Al₂SiO₅
Energy gap: 9.4 eV

Cu₆Si₆O₁₈
Energy gap: 3.52 eV

LiNb₃O₈
Energy gap: 3.71 eV

KVO₃
Energy gap: 3.1 eV